| Compound | E_g (eV) |
|---|---|
| mercury indium selenide | 1.45 |
| corrosive sublimate (HgCl2) | 4.4 |
| HgEuGeSe4 | 1.97 |
| BaHgSnS4 | 2.77 |
| mercurous iodide | 2.37 |
| Hg2Mg | 0 |
| Cu2HgSnS4 | 0.9 |
| elemental mercury | 0 |
| mercury selenogallate (HgGa2Se4) | 1.95 |
| Hg3AsS4Cl | 2.41 |